{"formula": "Fe0.66Ni0.34 (Fm-3m)", "source": "measured", "elastic constant C11 [GPa]": 140}
{"formula": "NaNO3 (R-3c)", "source": "measured", "elastic constant C11 [GPa]": 56.81}
{"formula": "ZrSiO4 (I41/amd, zircon, 293 K)", "source": "measured", "elastic constant C11 [GPa]": 431.4}
{"formula": "Zn4Si2H4O10 (Imm2, orthorhombic hemimorphite)", "source": "measured", "elastic constant C11 [GPa]": 88.2}
{"formula": "YZn (Pm-3m)", "source": "measured", "elastic constant C11 [GPa]": 99.7}
{"formula": "Cr (Im-3m, 300 K)", "source": "measured", "elastic constant C11 [GPa]": 350}
{"formula": "EuS (Fm-3m)", "source": "measured", "elastic constant C11 [GPa]": 130}
{"formula": "MgO (Fm-3m, rock salt, 300 K)", "source": "measured", "elastic constant C11 [GPa]": 297.9}
{"formula": "ZnSe (F-43m)", "source": "measured", "elastic constant C11 [GPa]": 82.8}
{"formula": "WSi2 (I4/mmm)", "source": "measured", "elastic constant C11 [GPa]": 442.8}
{"formula": "EuTi0.9Nb0.1O3 (Pm-3m, cubic perovskite, 370 K)", "source": "measured", "elastic constant C11 [GPa]": 306.3}
{"formula": "Ni (Fm-3m, 300 K)", "source": "measured", "elastic constant C11 [GPa]": 248.1}